TmSbPd is a narrow-gap material whose band gap is about 0.09 eV. Diantimony triselenide (Sb2Se3) is known to have a band gap of 1.2 eV.